Band gap
- LuCoC₂: 0 eV
- C₄H₈N₂O₃: 4.95 eV